Ca0.95Mn0.05MoO4 has a band gap of 3.76 eV.

Mn2P is a metal, with no band gap.